The gap in LiSi2N3 amounts to approximately 6.4 eV.

The gap of LaPd2Si2 is 0 eV, as it is metallic.